Ba0.999Eu0.001ClI is an insulator whose band gap is approximately 6.26 eV. BaHf0.365Zr0.635S3 has a band gap of 1.89 eV. KBa2Ta3O10 is a wide-gap material with a band gap of 3.5 eV. Ba0.35Sr0.65Si2 (Eg = 1.15 eV) is a semiconductor. The band gap in BaGa2SiSe6 amounts to 2.88 eV. Ba1.8H2.6I has a band gap of approximately 3.1 eV.